NbMo6S8 is metallic, so its band gap is 0 eV. The band gap of Mo4P3 is 0 eV, as it is metallic. Mo4Ru2Se8 is known to have a band gap of about 1.3 eV. Rb3Na(MoO4)2 is a wide-gap material with a band gap of approximately 4.84 eV.